{"formula": "InSb (F-43m): Hydrostatic pressure coefficient dEg/dP of the direct band gap of zinc-blende InSb, up to 1 GPa (positive: the gap widens under compression); uncertainty 0.004 meV/MPa", "source": "experimental", "value [meV/MPa]": 0.14}